BiPO4 (P21/c) possesses a bandgap of 3.85 eV. Consider Rb3Bi2Br9, which has a bandgap of 2.62 eV. For Bi12O15Cl6, the bandgap is around 2.54 eV. Bi4O5I2 has a wider bandgap (2.18 eV) than Bi2Te1.584S1.416 (0.2 eV). For Zr3Bi, the bandgap is zero.